Measured properties

- BaNi2(PO4)2 (R-3, for Ni, 4.2 K): ordered moment (measured) 2 μB
- K0.8Fe1.6Se2 (I4/m, ThCr2Si2-derived tetragonal, Fe-deficient, for Fe): ordered moment (measured) 3.31 μB
- HoFeO3 (Pnma, powder, for Ho, 1.25 K): ordered moment (measured) 7.5 μB
- KCoF3 (P4/mmm, powder, for Co): ordered moment (measured) 3.33 μB
- HoMn2 (Fd-3m, powder, for Ho): ordered moment (measured) 8.1 μB
- CoNi3 (Fm-3m, for Co): ordered moment (measured) 1.9 μB
- CeCu2Ge2 (I4/mmm, tetragonal, for Ce, 1.5 K): ordered moment (measured) 1.04 μB
- LaNi3.6Fe1.4 (P6/mmm, for Fe, 20 K): ordered moment (measured) 2.09 μB
- FeSn (P6/mmm, at 100 K, by neutron diffraction, on a powder, for Fe): ordered moment (measured) 1.85 μB
- MnCoGe (P63/mmc, hexagonal Ni2In-type, for Mn): ordered moment (measured) 2.4 μB
- CeTiGe3 (P63/mmc, powder, hexagonal perovskite BaNiO3-type, for Ce): ordered moment (measured) 1.5 μB
- Co2TiO4 (Fd-3m, for Co, 1.6 K): ordered moment (measured) 2.11 μB